Forbidden gap
- BiOBr0.125I0.875: 1.75 eV
- Sr0.93La0.07TiO3: 3.15 eV
- C5H6ClN3O2: 2.87 eV
- GdCrO3: 3.21 eV